Zn3As2 is known to have a forbidden gap of approximately 0.93 eV. ZrAs has a forbidden gap of 0 eV. It is a metal. In0.91Ga0.09As is a narrow-gap material with a forbidden gap of around 0.47 eV. Take the forbidden gap of GaAs0.4P0.6 to be 2.1 eV. What is the forbidden gap of AgAs2La? It has none, as it is a metal. What is the forbidden gap of MnAs? It has none, as it is a metal.